The conduction band of CsPb₂Br₅ lies approximately 3.4 eV above its valence band. Indium monobromide possesses a gap of 2.13 eV.